The gap is 0 eV for Ti5Ge3, 3.52 eV for strontium orthotitanate (Sr2TiO4), 3.9 eV for La2TiZnO6, 3.7 eV for magnesium metatitanate (MgTiO3), 3.33 eV for BaLa2Ti3O10 and 0 eV for Re24Ti5.